| Material | Forbidden gap (eV) |
|---|---|
| Sr3Al2O6 | 6.3 |
| Sr2ZnCu2(SO)2 | 2.7 |
| SrAlSiH | 0.63 |
| Sr2V2O7 | 2.97 |
| SrCl2 | 7.5 |
| Sr2FeNbO6 | 2.06 |
| Sr2MgSi2O7 | 7.0 |
| SrTa2O6 (orthorhombic) | 4.4 |
| Sr2CdGe2OS6 | 3.13 |
| SrZnSnS4 | 2.83 |